Band gap
- Cu₂HgSnS₄: 0.9 eV
- CuAlGeSe₄: 2.25 eV
- CsCuTeS₃: 2.15 eV
- SrLaCuS₃: 1.86 eV